How wide is the gap in Cu3NaSn2O6? It's 2.2 eV. Lithium orthothiostannate (Li4SnS4) has a gap of 3.54 eV.